Measured properties

| compound | band gap [eV], measured |
|---|---|
| Fe2O3 (R-3c, powder, rhombohedral corundum, UV-vis diffuse reflectance) | 2.06 |
| WS2 (R3m, nanostructure, 1 layer, scanning tunnelling spectroscopy, 295 K) | 2.38 |
| NaI (Fm-3m, at an uncertain temperature) | 5.9 |
| NiI2 (C2/m, photocurrent spectroscopy, 7 K) | 1.58 |
| Sb2Se3 (Pnma, film, orthorhombic, external quantum efficiency) | 1.23 |
| Ga0.2In0.8N (P63mc, photoluminescence, 10 K) | 0.98 |
| GaSb0.942Bi0.058 (F-43m, zinc blende alloy, Fourier-transform photoluminescence) | 0.63 |
| Ge2Sb2Te2Se3 (R-3m, FTIR reflectance and ellipsometry) | 0.7 |
| BiClO (P4/nmm, nanostructure, 2.5 nm, UV-vis diffuse reflectance) | 3.21 |
| LaTmS3 (Pnma, diffuse reflectance) | 1.6 |
| Mg0.61Zn0.39O (Fm-3m, film, optical transmittance, 300 K) | 5.73 |
| Mn3TeO6 (R-3, powder, UV-vis diffuse reflectance) | 2.6 |
| Cs2Sn2Br3I3 (Pm-3m, diffuse reflectance) | 1.56 |
| Cu6PS5Cl (F-43m, powder, UV-vis-NIR diffuse reflectance) | 2.22 |
| P (Cmce, black phosphorus, literature experiment) | 0.34 |
| ZnSnAs2 (I-42d, polycrystal, thermal gap from Arrhenius slope of high-temperature conductivity) | 0.7 |
| Lu2O3 (Ia-3, optical edge (Prokofiev et al. 1996)) | 5.5 |
| CsGdZnTe3 (Cmcm, single-crystal optical absorption) | 2.13 |
| BaGdCuSe3 (Cmcm, diffuse reflectance) | 1.96 |
| InCuS2 (I-42d, powder, optical transmission) | 1.56 |
| GaAs0.66Sb0.34 (F-43m, photoluminescence peak, 296 K) | 0.92 |
| CsPbBrCl2 (Pnma) | 2.88 |
| CdS (P63mc, film, optical transmission) | 2.54 |
| SiB3 (Imma, diffuse reflectance) | 2.0 |